| Compound | Band gap (eV) |
|---|---|
| LiNiO2 | 0.4 |
| Li4CdGe2S7 | 3.6 |